| Compound | E_g (eV) |
|---|---|
| CaFeSeO (Pnma) | 1.83 |
| NaSc(SeO₃)₂ | 5.5 |
| Sr₃MgSi₂O₈ | 5.96 |
| Ba₅(BO₃)₃F | 5.3 |